Experimental results

| composition | value [A3/atom], experimental |
|---|---|
| NiSi (Pmmn, polycrystal, 295 K): Volume per atom of Pmmn NiSi under 17.7 GPa of quasi-hydrostatic pressure at room temperature, down from 11.626 A3 at zero pressure | 10.648 |
| NiSi (Pmmn, polycrystal, 295 K): Volume per atom of Pmmn NiSi under 9.8 GPa of hydrostatic pressure at room temperature, down from 11.626 A3 at zero pressure | 11.039 |